| Crystal | $E_g$ (eV) |
|---|---|
| BaZr0.96Fe0.04O3 | 3.4 |
| Rb1.56Ni0.78Ti7.22O16 | 2.45 |
| Na₂Ti₆O₁₃ | 3.5 |
| SrSn(PO₄)₂ | 3.76 |
| Ce₄Se₃O₄ | 1.69 |
| Pb2Ru2O6.5 | 0 |
| Ba₃Si₆O₁₂N₂ | 5.25 |
| Na₂Ta₄O₁₁ | 4.3 |
| EuO | 1.12 |
| HoVO₄ | 3.79 |